compound & method & unit cell \\
\hline
HoHg (Pm-3m) & experiment & a = 3.66 Å, 24.5 Å³ per atom \\
AsS (P21/c) & experiment & 25.1 Å³ per atom \\
C6H3O4N2Cl (P212121, 150 K) & experiment & a = 5.52 Å, b = 11.78 Å, c = 11.94 Å, 12.1 Å³ per atom \\
C12H28Cl4CoN2O2 (P-1, 296 K) & experiment & 10.3 Å³ per atom \\
Li2Se (Fm-3m, powder, 293 K) & experiment & a = 6 Å \\
Pt0.94Bi0.06 (Fm-3m, film, 4 nm) & experiment & a = 3.97 Å \\
ZnH14C6N2Cl4 (P21/c, 153 K) & experiment & 10.8 Å³ per atom \\
UCo2Si2 (I4/mmm) & experiment & a = 3.91 Å \\
GaP0.40Sb0.60 (F-43m, zinc blende) & experiment & a = 5.83 Å \\
CaWO4 (I41/a) & experiment & a = 5.24 Å, c = 11.37 Å, 13.0 Å³ per atom \\
LiVAsO5 (Pnma) & experiment & a = 7.59 Å, b = 6.47 Å, c = 7.42 Å, 11.4 Å³ per atom \\
TbSi2Ru2 (I4/mmm) & experiment & a = 4.13 Å, c = 9.52 Å, 16.2 Å³ per atom \\